For BS, $E_g$ = 3.1 eV. It takes around 2.15 eV to lift an electron across the bandgap of CsCuTeS3. The bandgap in KCeSiS4 amounts to 2.68 eV. $E_g$(Pb2GeS4) = 2.29 eV.